Some typical values of the energy gap are 1.97 eV for BaPd(IO₃)₄ and 1.11 eV for Rb₂Au₂I₆.